## TiB2 (P6/mmm, polycrystal, 98.9% dense, load 3 N)
Measured results
Vickers hardness: 24.52 GPa

## Bi (R-3m, load 0.98 N)
Measured results
Vickers hardness: 0.118 GPa

## V3B2 (P4/mbm, load 0.49 N)
Measured results
Vickers hardness: 22.4 GPa

## Mo (Im-3m, polycrystal, load 98 N)
Measured results
Vickers hardness: 1.8 GPa